SnC2(SN)2 possesses a bandgap of approximately 3.37 eV.

Ditantalum nitride (Ta2N) is metallic, so its bandgap is 0 eV.

Calcium magnesium nitride (CaMg2N2) and cuprous thiocyanate have bandgaps of 3.2 and 3.5 eV, respectively.